Table 3. Bandgap of some solids
Material	$E_g$ (eV)
Y0.667Cu3Ti4O12	1.8
Na2CuSbS3	1.8
Cu2Te	1.04
YbPdCu4	0
BaCu3GaS4	2.2
CuTlTe2	0.9
CuBr	2.99
CuAlCl4	4.39
Cu0.635Ga0.62Ge0.375S2	2.29
CuRh2S4	0